Beryllium silicate (Be₂SiO₄) has a band gap of around 8.5 eV. Beryllium monoxide ($E_g$ = 10.6 eV) is an insulator. For titanium diberyllide, the band gap is zero. KBe₂BO₃F₂ ($E_g$ = 8.43 eV) is an insulator.